Consider AgLaSiS4 (P21/c), which has a band gap of 3.33 eV. LaCl3's band gap is about 7.0 eV. LaIrGe3 is metallic, so its band gap is 0 eV. LaCu5 has no band gap: it is a metal. What is the band gap of LaOs4P12? It has none, as it is a metal. The band gap of LaSb is 0 eV, as it is metallic. LaNi3Cu2 has no band gap: it is a metal. SrLa4Ti4O15 is a wide-gap material with a band gap of about 3.82 eV. La2Te3 is a semiconductor. Its band gap is 1.4 eV. What is the band gap of LaFS0.51Se0.49? It is approximately 2.35 eV.